Forbidden gap
- HfO2: 5.8 eV
- Ba2TbBiO6: 0.92 eV
- CoTeO4: 2.42 eV
- Cs2O: 2.0 eV
- SrCu2O2: 3.3 eV
- Tl2Mn2O7: 1.6 eV
- K4Ce2Ta10O30: 2.3 eV
- Ag2MoO4: 3.38 eV
- Bi2InTaO7: 2.81 eV
- AlSnBO4: 3.73 eV